Ce(AgGe)2 is a metal, with no energy gap. The accepted value for the energy gap of CeFe2Al10 is approximately 0.06 eV.